compound, source, electron mobility [cm²/(V s)]
"HgTe (F-43m, 295 K)", experimental, 22000
"SiC (P63mc, 6-layer polytype, 300 K)", experimental, 400